{"formula": "SiO2 (Pnnm, 233 K)", "source": "experimental", "unit cell": "a = 7.42 Å, b = 14.07 Å, c = 18.7 Å, 18.1 Å³ per atom"}
{"formula": "Hg9P5I6 (P21/c)", "source": "experimental", "unit cell": "30.2 Å³ per atom"}
{"formula": "ZnH12C4S2N2 (C2/c, 295 K)", "source": "experimental", "unit cell": "10.3 Å³ per atom"}
{"formula": "SbS7IF6 (P212121)", "source": "experimental", "unit cell": "a = 9.19 Å, b = 11.79 Å, c = 12.4 Å, 22.4 Å³ per atom"}
{"formula": "USeO (P4/nmm, 100 K)", "source": "experimental", "unit cell": "a = 3.89 Å, c = 6.97 Å, 17.6 Å³ per atom"}
{"formula": "LiEuPSe4 (Ama2)", "source": "experimental", "unit cell": "a = 10.56 Å, b = 10.41 Å, c = 6.49 Å"}
{"formula": "YMnO3 (P63cm, powder, hexagonal, 300 K)", "source": "experimental", "unit cell": "a = 6.15 Å, c = 11.36 Å"}
{"formula": "Rb2Ag2GeS4 (C2/c, 296 K)", "source": "experimental", "unit cell": "26.1 Å³ per atom"}
{"formula": "Mo2H10C3Cl4O5 (P212121, 100 K)", "source": "experimental", "unit cell": "a = 9.39 Å, b = 11.42 Å, c = 12.62 Å, 14.1 Å³ per atom"}
{"formula": "C11H8ClN3O (P-1, 173 K)", "source": "experimental", "unit cell": "10.7 Å³ per atom"}
{"formula": "La5Ti2CuS5O7 (Pnma)", "source": "experimental", "unit cell": "a = 19.42 Å, b = 3.98 Å, c = 18.12 Å, 17.5 Å³ per atom"}
{"formula": "CsC8 (P6222, powder, hexagonal stage-1 (CsC8-I), 300 K)", "source": "experimental", "unit cell": "a = 4.96 Å, c = 17.85 Å"}
{"formula": "Ga3Pd7 (C2/m, powder)", "source": "experimental", "unit cell": "a = 13.59 Å, b = 4.06 Å, c = 5.44 Å"}
{"formula": "SrSnB2O6 (R-3)", "source": "experimental", "unit cell": "a = 4.94 Å, c = 16.77 Å, 11.8 Å³ per atom"}
{"formula": "LiTaO3 (R3c, powder)", "source": "experimental", "unit cell": "a = 5.15 Å, c = 13.78 Å"}
{"formula": "LaCuTeS (P21/c, 153 K)", "source": "experimental", "unit cell": "a = 6.5 Å, b = 7.77 Å, c = 7.47 Å"}
{"formula": "Sb2Te3 (R-3m, rhombohedral tetradymite type)", "source": "experimental", "unit cell": "a = 4.26 Å"}
{"formula": "Y3CuSiSe7 (P63)", "source": "experimental", "unit cell": "a = 10.27 Å, c = 5.95 Å"}
{"formula": "H10WC2S3N2O (P21/c, 293 K)", "source": "experimental", "unit cell": "11.7 Å³ per atom"}
{"formula": "YNi2P2 (I4/mmm, powder)", "source": "experimental", "unit cell": "a = 3.86 Å, c = 9.33 Å"}
{"formula": "H14PtC5N2O5 (Pnma, 291 K)", "source": "experimental", "unit cell": "a = 6.59 Å, b = 9.44 Å, c = 14.98 Å, 8.6 Å³ per atom"}
{"formula": "Tl2Hg3S4 (C2/c, 293 K)", "source": "experimental", "unit cell": "25.1 Å³ per atom"}
{"formula": "YPtIn (P-62m)", "source": "experimental", "unit cell": "a = 7.58 Å"}
{"formula": "LaGaO3 (Pnma)", "source": "experimental", "unit cell": "a = 5.49 Å"}